| Material | Forbidden gap (eV) |
|---|---|
| Ba(CuSe)₂ | 1.63 |
| K₂Cu₂Sn₂Se₆ | 1.04 |